Ba₂ScTaO₆'s band gap is about 4.66 eV. Another example is Cs₂NaScI₆, with a band gap of 3.1 eV. Sc₃FeC₄ is a metal, with no band gap. What is the band gap of Ir₄Sc₅Si₁₀? It has none, as it is a metal. Take the band gap of Mg(ScS₂)₂ to be 3.0 eV. Ba3Sc0.5In1.5O5Cu2S2's band gap is 2.09 eV.